The band-gap energy is 3.75 eV for Zn2Te3O8, 1.54 eV for Cu2.06Zn1.02Ge0.57Si0.41Se4, 2.09 eV for zinc metavanadate and 5.93 eV for KZn2BO3Br2.